Mn₅Ge₃ is a metallic conductor, and has no band gap. CsBiGeS₄ is characterized by a band gap of around 2.28 eV. Sr₂ZnGe₂O₇ possesses a band gap of around 4.31 eV. K₂Hg₃Ge₂S₈ has a 2.7 eV band gap. Take the band gap of GST-225 (Ge₂Sb₂Te₅) to be around 0.5 eV. The band gap of V₃Ge is 0 eV, as it is metallic.